Experimental results

[lab-measured] Ti3SiC2 (P63/mmc, polycrystal): Largest fraction x of Ti replaced by Zr in (Ti1-xZrx)3SiC2 after reactive sintering for 1 h at 1750 °C and 50 MPa (a practical solubility limit, not shown to be the equilibrium one; more Zr only gives more second phases): value = 0.17 fraction of Ti sites